Band-gap energy
- Zn₄In₂S₇: 2.79 eV
- HgIn₂Te₄: 0.86 eV
- AgInS₂ (chalcopyrite): 1.9 eV
- Bi₂InTaO₇: 2.81 eV
- Ga0.6In1.4Se3: 2.09 eV
- CePtIn: 0 eV
- TlInGe₂Se₆: 2.38 eV
- NaInO₂: 3.9 eV
- InF₃: 8.2 eV
- URhIn₅: 0 eV